KZn2BO3Cl2 possesses a bandgap of 6.39 eV. For K0.8Fe1.6Se2, Eg = 0.5 eV. The conduction band of KMnCuTe2 lies around 0.95 eV above its valence band. KSbP2S6 is a semiconductor. Its bandgap is 2.9 eV.